Table 1. Energy gap of some solids
Material	$E_g$ (eV)
Sr2F2Bi0.667S2	1.85
K2SrTa2O7	3.8